Table 7. Band gap of some solids
Material	$E_g$ (eV)
ScV0.1P0.9O4	4.24
cadmium germanium diphosphide	1.8
LaNi2P2	0
Rb2InP2S7	3.23
Zn2PN3	3.7
TlBiP2S6	1.81